KHg has a band gap of 0 eV. It is a metal. Hg3Te2Cl2 has a band gap of 2.63 eV. Mercuric bromide is known to have a band gap of 3.6 eV. Cd0.245Hg0.755Te's band gap is 0.14 eV. The band gap of HgMg3 is 0 eV, as it is metallic. Rb2Hg6S7's band gap is about 1.55 eV. Mercury indium selenide (HgIn2Se4) is characterized by a band gap of around 1.45 eV. With a band gap of approximately 2.2 eV, mercuric oxide (HgO) is a semiconductor. Hg3Se2Cl2 is known to have a band gap of around 3.2 eV. For CaHg, the band gap is zero.